As measured, C2H3 (P-1, 5 K) is found to have a unit cell of 7.9 Å³ per atom.
As measured, Ca5Ir3O12 (P-62m, hexagonal spin-chain) is found to have a unit cell of a = 9.42 Å, c = 3.19 Å.
SnSe1.99Cl0.01 (P-3m1) was studied experimentally, and its unit cell equals a = 3.81 Å, c = 6.13 Å.
CrPbO4 (P21/c) was studied experimentally, and its unit cell equals 14.6 Å³ per atom.
As measured, FeF3 (R-3c) is found to have a unit cell of a = 5.19 Å, c = 13.33 Å, 13.0 Å³ per atom.
As measured, Cs2NaBiMo3O12 (R3c, 300 K) is found to have a unit cell of a = 10.65 Å, c = 40.97 Å, 17.7 Å³ per atom.
As measured, CaC2 (I4/mmm, powder) is found to have a unit cell of a = 3.89 Å, c = 6.4 Å.
ErCoH8C6N6O4 (Cmcm, 300 K) was studied experimentally, and its unit cell equals a = 7.28 Å, b = 12.65 Å, c = 13.48 Å, 11.9 Å³ per atom.
As measured, Nb0.1Ti0.9Se2 (P-3m1) is found to have a unit cell of a = 3.53 Å, c = 6.02 Å.
Cs2TeCl3Br3 (Fm-3m) was studied experimentally, and its unit cell equals a = 10.7 Å.
TiO2 (Pbcn, powder) was studied experimentally, and its unit cell equals a = 4.53 Å, b = 5.5 Å, c = 4.91 Å.
As measured, AgH2C5N5 (Pna21, 293 K) is found to have a unit cell of a = 7.6 Å, b = 15.11 Å, c = 5.18 Å, 11.4 Å³ per atom.